Another example is CsBa2GeS4Cl, with a gap of about 3.33 eV. The accepted value for the gap of Pr3WO6Cl3 is approximately 3.34 eV. The conduction band of Cs2SnCl2.35Br3.65 lies approximately 3.4 eV above its valence band. Take the gap of LaCl3 to be 7.0 eV. Consider Hg3Se2Cl2, which has a gap of about 3.2 eV. With a gap of about 2.87 eV, C5H6ClN3O2 is a semiconductor. Consider Na3Sn2ClF6, which has a gap of 3.88 eV. Take the gap of NbS2Cl2 to be 1.89 eV. Bi3O4Cl exhibits a gap of about 2.8 eV. The valence and conduction bands of Rb2ZrCl4Br2 are separated by 3.78 eV.